Iridium ditelluride (IrTe2) has a forbidden gap of 0 eV. It is a metal. The forbidden gap in Pr3IrO7 amounts to 0.5 eV. Sr2CeIrO6 is known to have a forbidden gap of about 0.3 eV. For CeIr5, the forbidden gap is zero. For ZrIr2, the forbidden gap is zero. SrIrO3 has no forbidden gap: it is a metal.